Measured properties

compound & method & value [A^2] \\
\hline
Au (Fm-3m): Static (non-thermal) mean-square spread of the nearest-neighbour Au-Au bond length in random fcc Au with 20 at.% Cu; zero would mean no local distortion, as in pure Au & experiment & 0.0026 \\